- TaNO (P21/c, powder): Monoclinic angle β of baddeleyite-type TaON with half of its Ta replaced by Hf and as much N by O (HfTaO3N); nearly unchanged from the 99.56° quoted for undoped TaON: value (lab-measured) 99.465 degrees
- Mo3S4 (R-3): Rhombohedral cell angle (the value itself, not a change) of Mo6S4.4Se3.6, which is Mo6S8 with 45% of its S replaced by Se; R-3 in rhombohedral axes, edge 6.521 A: value (lab-measured) 91.92 degrees
- NaNbO3 (R3c, powder, 100 K): Antiphase tilt angle of the NbO6 octahedra about the threefold axis in R3c NaNbO3 with 30% of the Na replaced by K, at 100 K (the angle itself, not a change): value (lab-measured) 6.94 degrees